LaSbSe2O has a 1.0 eV energy gap. PbSeO4 is a wide-gap material with an energy gap of 4.3 eV. What is the energy gap of Eu2SiO4? It is 2.5 eV. ZnBi2O6 exhibits an energy gap of 1.8 eV.